| Crystal | $E_g$ (eV) |
|---|---|
| OsB₂ | 0 |
| NdOs₄Sb₁₂ | 0 |
| Be₅Os | 0 |
| OsP₄ | 0.4 |
| OsTa | 0 |
| Os₂Nb | 0 |
| Os | 0 |
| CsOs₂O₆ | 0 |
| B₂OsY | 0 |
| OsP₂ | 1.2 |